| Material | Forbidden gap (eV) |
|---|---|
| Cu3AsS4 | 1.24 |
| GaAs0.25Sb0.75 | 0.68 |
| iron diarsenide (FeAs2) | 0.2 |
| CaCsFe4As4 | 0 |
| zinc germanium diarsenide | 1.15 |
| InAs0.81P0.19 | 0.56 |